With a band gap of approximately 1.93 eV, Hg3Te2I2 is a semiconductor. How wide is the band gap in Hg3In2Te6? It's 0.72 eV. The band gap of HgSn is 0 eV, as it is metallic. What is the band gap of Tl2SnHgSe4? It is 1.26 eV. The valence and conduction bands of Cd0.245Hg0.755Te are separated by 0.14 eV. Mercury(II) bromide iodide exhibits a band gap of 2.7 eV.